CuTe₂Cl's gap is 1.2 eV. The conduction band of Pu₂TeO₂ lies 0.65 eV above its valence band. Te₂V₂O₉ is characterized by a gap of 2.0 eV. AgTe possesses a gap of 0.73 eV. BaCuTeF's gap is 2.3 eV. It takes 1.0 eV to lift an electron across the gap of In₂Te₃.